Band-gap energy
- CeIr₃B₂: 0 eV
- Sr₂IrO₄: 0.62 eV
- Ce₂IrIn₈: 0 eV
- TaIrGe: 1.64 eV
- CeIr₅: 0 eV
- Ir₅Th: 0 eV